Table 5. Band-gap energy of some solids
Material	$E_g$ (eV)
Sc(IO3)3	4.52
CoSc	0
Ba3Sc2Cu2S2O5	3.27
Sc3FeC4	0
Ba2SrSc2Cu2S2O5	3.12
ScV0.6P0.4O4	3.2